LaTl3 is a metal, with no forbidden gap. The forbidden gap of TlSbP2Se6 is approximately 1.68 eV.